Laboratory data

YbH2 (Pnma, powder) was studied experimentally, and its bulk modulus equals 40.2 GPa.